Take the energy gap of K₂ZnS₂ to be 3.9 eV. Consider Rb₂Sn₂S₈, which has an energy gap of approximately 2.16 eV. SrCuSF has an energy gap of 3.1 eV. Sr₂CdGe₂OS₆'s energy gap is around 3.13 eV. Nickel sulphide is known to have an energy gap of approximately 0.15 eV. For Ga₂Sn₂S₅, the energy gap is 2.14 eV. Boron sulfide exhibits an energy gap of 3.7 eV. Consider Pb₉Sb₂₂S₄₂, which has an energy gap of about 1.48 eV. For AgAsS₂, the energy gap is 2.08 eV. How wide is the energy gap in boron monosulfide? It's approximately 3.1 eV.